Zr₅Si₃ is a metal, with no bandgap. ZrAl₂ is a metal, with no bandgap. Ti0.95Zr0.05O2 (Eg = 2.81 eV) is a semiconductor. RbCuZrSe₃ is known to have a bandgap of approximately 0.95 eV.